Bandgap
- Bi2Ga4O9: 2.75 eV
- Ga3Zr5: 0 eV
- Gd3Ga3Al2O12: 5.96 eV
- RuGa2: 0.42 eV
- GaHf2: 0 eV
- Ba4Ga4SnSe12: 2.16 eV